mercury indium selenide (HgIn₂Se₄)
Band gap: 1.45 eV

Hg₃Te₂I₂
Band gap: 1.93 eV

In1.2Ga0.8HgSe4
Band gap: 1.79 eV

KHg₂
Band gap: 0 eV

Hg₂GeSe₄
Band gap: 1.17 eV

Hg₅In₂Te₈
Band gap: 0.7 eV